Cu2.95SbSe4 (E_g = 0.29 eV) is a narrow-gap material.

The accepted value for the band gap of Cu3TaSe4 is 2.35 eV.

Another example is Nb8Cu2O21, with a band gap of 1.65 eV.

The band gap is 4.17 eV in CsAgCl2, against 2.53 eV in CsPbBr1.8Cl1.2.

Cs3Bi1.34Sb0.66Br9 is known to have a band gap of approximately 2.49 eV.

Cs2MnP2Se6 possesses a band gap of 2.19 eV.

CsBa2Nb3O10 is a wide-gap material whose band gap is 3.25 eV.

CsTaN2 exhibits a band gap of 2.2 eV.

For CsTi0.5W1.5O6, the band gap is approximately 3.5 eV.